RuS₂'s forbidden gap is 1.3 eV.

Take the forbidden gap of Gd₄GaSbS₉ to be approximately 2.41 eV.

$E_g$(Tl₃VS₄) = 1.8 eV.

The accepted value for the forbidden gap of HgBi₂S₄ is 1.41 eV.